Y₄AlSiNO₈ has a 4.56 eV band gap.

TiSnO₃ exhibits a band gap of 1.82 eV.

Another example is Ti0.997V0.003O2, with a band gap of 3.16 eV.

For cobalt metatitanate, the band gap is 2.25 eV.